Values from experiment

As measured, Ag8SnSe6 (F-43m) is found to have a melting point of 1020 K.
C8H6S2 (P21/c) was studied experimentally, and its melting point equals 304 K.
As measured, GdAu (Pm-3m) is found to have a melting point of 1860 K.
As measured, HoS (Fm-3m, polycrystal) is found to have a melting point of 2610 K.
As measured, PbCl4 (C2/c) is found to have a melting point of 258 K.
As measured, Pm (Im-3m) is found to have a melting point of 1320 K.
As measured, CaWO4 (I41/a) is found to have a melting point of 1860 K.
NaNbO3 (Pm-3m) was studied experimentally, and its melting point equals 1700 K.
As measured, SrGe4O9 (P321) is found to have a melting point of 1570 K.
Tl9SbTe6 (I4/mcm) was studied experimentally, and its melting point equals 790 K.
As measured, SnBr4 (P21/c) is found to have a melting point of 304 K.
As measured, Mo (Im-3m) is found to have a melting point of 2900 K.
As measured, K3AlF6 (Fm-3m) is found to have a melting point of 1270 K.
NaS2 (I-42d) was studied experimentally, and its melting point equals 567 K.
Sm (Im-3m) was studied experimentally, and its melting point equals 1350 K.
TlBiP2S6 (P21, powder) was studied experimentally, and its melting point equals 868 K.
As measured, C7H9N (C2/c) is found to have a melting point of 267 K.
As measured, CaPb3 (Pm-3m) is found to have a melting point of 939 K.
As measured, CdBr2 (R-3m) is found to have a melting point of 841 K.
As measured, C10H8Br2Fe (P21, powder) is found to have a melting point of 325 K.
Eu (Im-3m, polycrystal) was studied experimentally, and its melting point equals 1090 K.
As measured, YTaO4 (I41/a) is found to have a melting point of 2360 K.
As measured, PbI2 (P-3m1, powder) is found to have a melting point of 687 K.
As measured, Rb3NdI6 (Fm-3m) is found to have a melting point of 899 K.
As measured, Nd2O3 (Im-3m) is found to have a melting point of 2570 K.
As measured, Ho2O3 (P63/mmc) is found to have a melting point of 2690 K.
Li2CO3 (C2/c) was studied experimentally, and its melting point equals 1000 K.
Cu2S (Fm-3m) was studied experimentally, and its melting point equals 1400 K.
As measured, C14H30 (P-1) is found to have a melting point of 279 K.
Tl (Im-3m) was studied experimentally, and its melting point equals 577 K.
As measured, Sr (Im-3m) is found to have a melting point of 1050 K.
K2SiO3 (P21/c) was studied experimentally, and its melting point equals 1250 K.